The gap of Ta₇Fe₃B₈ is 0 eV, as it is metallic. For SrBi₂Ta₂O₉, the gap is 4.0 eV. How wide is the gap in Cu₃TaS₄? It's approximately 2.75 eV. Sr₄Ta₂O₉ has a 4.81 eV gap.